formula	highest zone-centre phonon (measured) [cm⁻¹]
InAs (F-43m)	216.3
KAuS5 (Ibam, powder)	461
K2PtCl6 (Fm-3m, powder, cubic)	346
Lu2Mn2O7 (Fd-3m, powder)	598
ZnSe (F-43m, powder, zinc blende, 300 K)	205
CuO (C2/c, powder, monoclinic tenorite)	633.5
LaNbO4 (C2/c, powder, monoclinic fergusonite, 300 K)	803.4
KH2N (P21/m, powder, 295 K)	3253
Ti3AlC2 (P63/mmc)	663.2
C (P63/mmc, monolayer, monolayer graphene)	1582
Ba3Rh(CN)3 (P63/m, powder)	1728
FeCr2O4 (Fd-3m)	674